Forbidden gap
- KVO3: 3.1 eV
- V3O5: 0.62 eV
- Ca3V2O8: 3.55 eV
- MgO: 7.8 eV
- Li2O: 8.0 eV
- AgScO2: 3.8 eV
- SrSi2O2N2: 5.88 eV
- Bi2TeO5: 3.21 eV
- Ca3Mn2O7: 1.29 eV
- ZnFe2O4: 1.9 eV